Gd₂MoO₆
Band gap: 3.28 eV

HoMnO₃
Band gap: 1.35 eV

InGaZnO₄
Band gap: 3.5 eV

SrIn₂O₄
Band gap: 3.6 eV

SnWO₄ (α)
Band gap: 1.7 eV

Y₂O₂Bi
Band gap: 0 eV